Nb5GaSn2 is metallic, so its band gap is 0 eV. Cu2MgSn3S8 exhibits a band gap of approximately 1.65 eV. E_g(Cs2HgSn3Se8) = 1.96 eV. Consider Ag2SnSe3, which has a band gap of 0.81 eV.